Values from experiment

Researchers measured BaPdCl4 (Pbcn) and found that its unit cell is a = 6.867 Å, b = 12.588 Å, c = 7.502 Å, 27.02 Å³ per atom.
When BaTeF6 (Fdd2) is measured, the unit cell is a = 15.059 Å, b = 15.206 Å, c = 9.005 Å, 16.11 Å³ per atom.
When LiFe0.25Mn0.75PO4 (Pnma) is measured, the unit cell is a = 10.421 Å, b = 6.076 Å, c = 4.734 Å.
Researchers measured Na3AsSO15 (P212121, 213 K) and found that its unit cell is a = 9.22 Å, b = 12.831 Å, c = 13.906 Å, 20.56 Å³ per atom.
When SrCuO2 (Cmcm) is measured, the unit cell is a = 3.58 Å, b = 16.33 Å, c = 3.92 Å.
Researchers measured LaYbSe3 (Cmcm) and found that its unit cell is a = 4.062 Å, b = 13.094 Å, c = 9.932 Å.
Researchers measured C6H4O4N3Cl (Cc, 106 K) and found that its unit cell is 11.10 Å³ per atom.
Researchers measured In0.922Ag0.092Pd0.986 (Pm-3m) and found that its unit cell is a = 3.242 Å.
Researchers measured Sr3CrN3H0.22 (P63/m, doped, hexagonal Sr3CrN3 type, 298 K) and found that its unit cell is a = 7.64 Å, c = 5.34 Å.
When La3Co4Sn13 (Pm-3n, 298 K) is measured, the unit cell is a = 9.643 Å.
When PdBr2 (C2/c) is measured, the unit cell is c = 6.59 Å.
Researchers measured EuPdPb (Pnma, powder) and found that its unit cell is a = 7.524 Å, b = 4.76 Å, c = 8.268 Å.
When CaTe (Fm-3m, powder) is measured, the unit cell is a = 6.363 Å.
When Ce0.6Sm0.4O1.8 (Ia-3, hybrid fluorite/C-type superstructure) is measured, the unit cell is a = 10.899 Å.
When CaAl2Se4 (Cccm) is measured, the unit cell is b = 10.48 Å.
Researchers measured NaMo2P3O13 (P21/c) and found that its unit cell is 12.98 Å³ per atom.